Band gap
- CsPb2Br5: 3.4 eV
- Pb9As4S15: 1.6 eV